What is the band gap of Cs2SnCl4.25Br1.75? It is approximately 3.77 eV.

CuBiSeCl2 possesses a band gap of around 1.33 eV.

Cs2SnI5.28Cl0.72 is a semiconductor with a band gap of 1.38 eV.

Chromium trichloride (CrCl3) is a semiconductor. Its band gap is approximately 3.0 eV.